Reported measurements

Task: give the experimental result for Mn4Ir7Ge6 (Im-3m, powder, for Mn, 10 K).
Answer: ordered moment 4.1 μB

Q: What ordered moment has been measured for FeSn (P6/mmm, hexagonal kagome (CoSn type), for Fe, 100 K)?
A: 1.9 μB.